NaV₂O₅ is known to have a bandgap of about 0.9 eV.

The bandgap of YVO₃ is about 1.7 eV.